{"formula": "ZnCr2S4 (Fd-3m)", "source": "lab-measured", "unit cell": "a = 9.986 Å, 17.78 Å³ per atom"}
{"formula": "V3H6C5NO7 (P21, 296 K)", "source": "lab-measured", "unit cell": "11.53 Å³ per atom"}
{"formula": "NaFeF4 (P21/c)", "source": "lab-measured", "unit cell": "a = 7.908 Å, b = 5.351 Å, c = 7.531 Å"}
{"formula": "C6H2CaO4 (R-3, 190 K)", "source": "lab-measured", "unit cell": "a = 8.964 Å, c = 19.283 Å, 11.47 Å³ per atom"}
{"formula": "Pt3Te4 (R-3m, powder)", "source": "lab-measured", "unit cell": "a = 3.987 Å, c = 35.361 Å"}
{"formula": "NaMgF3 (Pnma, powder, 293 K)", "source": "lab-measured", "unit cell": "a = 5.486 Å, b = 7.666 Å, c = 5.361 Å"}
{"formula": "YRh3B (Pm-3m, powder)", "source": "lab-measured", "unit cell": "a = 4.168 Å"}
{"formula": "InRh (Pm-3m)", "source": "lab-measured", "unit cell": "a = 3.196 Å, 16.32 Å³ per atom"}
{"formula": "Zn5Te4Se (F-43m, 200 nm)", "source": "lab-measured", "unit cell": "a = 6.05 Å"}
{"formula": "FeCr2O4 (Fd-3m, powder)", "source": "lab-measured", "unit cell": "a = 8.376 Å"}
{"formula": "In2Si2O7 (Fd-3m, powder)", "source": "lab-measured", "unit cell": "a = 9.413 Å"}
{"formula": "RaF2 (Fm-3m)", "source": "lab-measured", "unit cell": "a = 6.368 Å, 21.52 Å³ per atom"}
{"formula": "FeSbO4 (P42/mnm)", "source": "lab-measured", "unit cell": "a = 4.639 Å"}
{"formula": "C14H10Cl4FeO2S7 (P-1, 296 K)", "source": "lab-measured", "unit cell": "14.71 Å³ per atom"}
{"formula": "VPb2Se2ClO8 (P21, 293 K)", "source": "lab-measured", "unit cell": "15.75 Å³ per atom"}
{"formula": "Sr2TaInO6 (C2/m)", "source": "lab-measured", "unit cell": "13.61 Å³ per atom"}
{"formula": "HgCN2 (P21/c)", "source": "lab-measured", "unit cell": "15.25 Å³ per atom"}
{"formula": "ZrN (Fm-3m)", "source": "lab-measured", "unit cell": "a = 4.578 Å, 11.99 Å³ per atom"}
{"formula": "Er2Ir2O7 (Fd-3m, powder, pyrochlore, 295 K)", "source": "lab-measured", "unit cell": "a = 10.166 Å"}
{"formula": "SrPb3 (P4/mmm)", "source": "lab-measured", "unit cell": "a = 4.966 Å, c = 5.025 Å"}
{"formula": "TiTlCuTe3 (P21/m, 115 K)", "source": "lab-measured", "unit cell": "a = 8.409 Å, b = 3.956 Å, c = 10.261 Å"}
{"formula": "LaS0.254Se0.746F (P4/nmm)", "source": "lab-measured", "unit cell": "a = 4.112 Å, c = 7.099 Å"}
{"formula": "Ca2FeP2H8O12 (P-1)", "source": "lab-measured", "unit cell": "9.40 Å³ per atom"}
{"formula": "Fe2.05Ni0.95 (Fm-3m, 295 K)", "source": "lab-measured", "unit cell": "a = 3.588 Å"}
{"formula": "LaGe2Pt (Cmcm)", "source": "lab-measured", "unit cell": "a = 4.377 Å, b = 17.186 Å, c = 4.394 Å"}
{"formula": "YbCu (Pnma)", "source": "lab-measured", "unit cell": "a = 7.568 Å, b = 4.26 Å, c = 5.771 Å, 23.26 Å³ per atom"}
{"formula": "Nd4Ni3O10 (P21/c)", "source": "lab-measured", "unit cell": "11.81 Å³ per atom"}
{"formula": "YGa2Ni (Cmcm)", "source": "lab-measured", "unit cell": "a = 4.131 Å, b = 10.05 Å, c = 6.62 Å, 17.18 Å³ per atom"}
{"formula": "MnBr2 (P-3m1)", "source": "lab-measured", "unit cell": "a = 3.873 Å, c = 6.272 Å"}
{"formula": "Cu2V2O7 (C2/c, 295 K)", "source": "lab-measured", "unit cell": "a = 7.686 Å, b = 8.034 Å, c = 10.121 Å"}
{"formula": "Sb8Pb9S21 (C2/c)", "source": "lab-measured", "unit cell": "25.10 Å³ per atom"}
{"formula": "SrP4H22C4O18 (C2/c)", "source": "lab-measured", "unit cell": "9.81 Å³ per atom"}